Laboratory data

composition & method & unit cell \\
\hline
Rb2NaSc0.97Cr0.03F6 (Fm-3m) & experiment & a = 8.608 Å \\
CaNi2 (Fd-3m, powder, 297 K) & experiment & a = 7.241 Å \\
Tm5Re2O12 (C2/m, 293 K) & experiment & 13.16 Å³ per atom \\
BaMgF4 (Cmc21, orthorhombic BaZnF4 type, Cmc21 setting) & experiment & a = 4.126 Å, b = 14.518 Å, c = 5.821 Å \\
Ba2MnAg1.854Se2O2 (I4/mmm, 298 K) & experiment & a = 4.265 Å, c = 19.718 Å \\
Re3As7 (Im-3m) & experiment & a = 8.714 Å, 16.54 Å³ per atom \\
AgCl (Fm-3m) & experiment & a = 5.55 Å \\
Na2MgH20S2O18 (P21/c, 180 K) & experiment & 9.05 Å³ per atom \\